{"formula": "Li (Im-3m, 293 K): Resistivity of bcc Li at 293 K under a nominal 4.90 GPa of quasi-hydrostatic pressure (solid AgCl medium), up from 9.326e-8 Ohm m at zero pressure", "source": "lab-measured", "value [1e-8 Ohm m]": 11.66}